Gap
- Li2SrSiS4: 3.94 eV
- Mg2Ge0.6Si0.4: 0.75 eV
- Cu2ZnSiTe4: 1.47 eV
- silicon: 1.12 eV
- rhenium disilicide (ReSi2): 0.13 eV
- Cd4SiSe6: 1.95 eV
- Tl4SiSe4: 1.7 eV
- Ba3Si6O12N2: 5.25 eV
- Nb3Si: 0 eV
- triiron silicide (Fe3Si): 0 eV